| Compound | Eg (eV) |
|---|---|
| RbAgSe4 | 1.58 |
| Ag7PbP3S12 | 2.09 |